Some typical values of the band gap are 0 eV for CeCo3B2, 0 eV for B4LuRu4, 5.96 eV for BN (hexagonal), 0 eV for Ru7B3, 7.42 eV for CsB3O5 and 0 eV for NbB2.